Table 7. Bandgap of some solids
Material	$E_g$ (eV)
FeC2(SN)2	3.2
bismuth disulfide (BiS2)	1.1
germanium(IV) sulfide	3.4
GeS0.46Se0.54	1.36